The valence and conduction bands of LaBr3 are separated by around 5.3 eV. The gap of Cs3Bi0.8Sb1.2Br9 is 2.45 eV.